By experiment, one obtains for Si2Ni (Fm-3m, film, (111) face) a work function of 5.05 eV.
Measurements on Pt (Fm-3m, (210) face) yield a work function of 5.18 eV.